ZrNi₂Al
Band gap: 0 eV

trinickel bis(orthophosphate) (Ni₃(PO₄)₂)
Band gap: 4.74 eV